The accepted value for the bandgap of Ag2HgSnS4 is 1.38 eV. Going from AgAlGeSe4 to AgAl0.2Ga0.8O2, the bandgap rises from 2.02 eV to 2.31 eV. How wide is the bandgap in silver indium oxide (AgInO2)? It's 1.92 eV. AgTe3 is a metal (E_g = 0 eV). What is the bandgap of silver(I) periodate? It is 1.69 eV. Another example is BiAgOS, with a bandgap of 1.5 eV. AgIn5Te8 (alloy) and Ag2In2GeSe6 have bandgaps of 0.99 and 1.55 eV, respectively. The bandgap of AgMg3 is 0 eV, as it is metallic.